Tantalum monophosphide (TaP) is a metal ($E_g$ = 0 eV). TaNi₂Al has no band gap: it is a metal.